Rubidium hexabromotellurate (Rb2TeBr6) is characterized by an energy gap of about 2.19 eV. CoTeO4 has a 2.42 eV energy gap. E_g(cesium hexabromotellurate(IV) (Cs2TeBr6)) = 2.2 eV. The energy gap of Rh3Te4 is 0 eV, as it is metallic.